The energy gap is 1.8 eV for AgIn₅S₈, 0.9 eV for Ag₃AuSe₂, 1.72 eV for AgSbS₂ and 0.5 eV for AgCrSe₂.